Bandgap
- Li2CdGeSe4: 2.5 eV
- LBO: 7.78 eV
- Li0.02Mg0.99Zr0.99N2: 2.0 eV
- lithium metavanadate (LiVO3): 3.1 eV